composition & method & value [K] \\
\hline
SrTiO3 (I4/mcm, film): Antiferrodistortive (TiO6 octahedral rotation) ordering temperature of SrTiO3 under tensile biaxial strain in a pseudocubic {100} plane, with the rotation axis lying in that plane: it rises from 105 K in the unstrained crystal and levels off at about 160-170 K for tensile strains up to +2% (the value is the lower end of that range) & experiment & 160 \\
Ca(FeAs)2 (I4/mmm): Temperature of the coupled antiferromagnetic ordering and tetragonal-orthorhombic transition in undoped CaFe2As2 annealed at 400 degC (x = 0 reference of the Ca(Fe1-xNix)2As2 series) & experiment & 166 \\
SrHfO3 (Pnma): Temperature of the displacive, nearly second-order transition of SrHfO3 (Pnma at room temperature) from orthorhombic Cmcm (below) to tetragonal I4/mcm (above) & experiment & 1023 \\
AlCo (Pm-3m): Approximate chemical ordering temperature of B2 CoAl with about half (40-60%) of its Al replaced by Fe: below it Fe and Al order on their shared sublattice to give the L2_1 Heusler phase (Co2FeAl), and above it the alloy is B2 & experiment & 973 \\